For TlGaSnSe4, $E_g$ = 1.95 eV. GaAs0.4P0.6 is a semiconductor. Its bandgap is 2.1 eV. AuGa2 is a metal, with no bandgap. What is the bandgap of TlGaSn2Se6? It is 1.86 eV. UCoGa5 is a metal ($E_g$ = 0 eV). With a bandgap of about 5.53 eV, Lu3Ga5O12 is an insulator. TiGa3 is a metal, with no bandgap. It takes 2.35 eV to lift an electron across the bandgap of Ga4Pb4GeS12. The bandgap of GaV4Se8 (0.17 eV) is narrower than that of HgGaInS4 (2.41 eV).